Task: give the experimental result for MnPSe3 (R-3, 3.5 K).
Answer: highest zone-centre phonon 506.3 cm⁻¹

Task: give the experimental result for OsO2 (P42/mnm, 295 K).
Answer: highest zone-centre phonon 725 cm⁻¹

Q: What highest zone-centre phonon has been measured for SiC (F-43m, 3C (zinc blende), 292 K)?
A: 797.5 cm⁻¹.

Q: What highest zone-centre phonon has been measured for PbCO3 (Pnma, 298 K)?
A: 1477 cm⁻¹.